Potassium hexabromotellurate (K₂TeBr₆) is a semiconductor. Its band gap is around 2.17 eV.

Another example is Hg0.8Cd0.2Te, with a band gap of 0.17 eV.